Band gap
- NaF: 11.5 eV
- LiSrAlF₆: 10.4 eV
- LaF₃: 9.7 eV
- CsIO₂F₂: 4.5 eV